Table 7. Band gap of some solids
Material	E_g (eV)
CsPbBr2.1Cl0.9	2.47
Cs2NaLu0.995Ce0.005Br6	6.46
cesium bromide	7.3
CsPbBrCl2	2.88
cesium hexabromoplatinate(IV)	1.88
Cs2NaY0.997Ce0.003Br6	6.16